Some typical values of the band gap are 1.8 eV for Cs₂TiBr₆, 1.73 eV for Cs₂TeBr₄I₂, 0 eV for CsFe₂As₂, 2.04 eV for Cs₃Sb₂I₉, 2.12 eV for CsZnDyTe₃ and 2.55 eV for CsAgPSe₃.